Measured properties

compound	value (lab-measured) [muB per formula unit]
Mn3Ge (I4/mmm, polycrystal, 2 K): Net ferrimagnetic magnetisation at 2 K in 7 T (not shown to be saturated) of polycrystalline tetragonal Mn3.04Ge0.96, which has 0.04 excess Mn per formula unit in place of Ge; the total value, not a change	0.7
Co3(SnS)2 (R-3m, 2 K): Approximate remanent moment along c at 2 K (about 98% of the moment at 7 T), which stays nearly the same as Se replaces S in Co3Sn2S2-xSex for x = 0, 0.26 and 0.86	1.02
UCoGa (P-62m, 1.8 K): Spontaneous ferromagnetic moment along c at 1.8 K under 1 GPa of hydrostatic pressure (compression, not biaxial strain), down from 0.56 muB per formula unit at ambient pressure	0.5
Sr2CrReO6 (Fm-3m, film, 200 K): Net in-plane magnetisation at 200 K and 3.5 T (largely but not fully saturated) at 0.17% tensile (001) biaxial strain, the nominally relaxed reference of a strain series	0.79
CoCO3 (R-3c): Net spontaneous (weak ferromagnetic) moment per CoCO3 formula unit in the canted antiferromagnetic state, lying in the basal plane and extrapolated to 0 K; it is the uncompensated remainder of the two sublattices, not the ordered moment of one Co atom	0.258